For Hf₂Se₃S, Eg = 1.35 eV. Another example is K₃AgSn₃Se₈, with a band gap of approximately 1.8 eV. The band gap of (TaSe₄)₂I (0.26 eV) is narrower than that of Tl₂GeSe₃ (1.7 eV).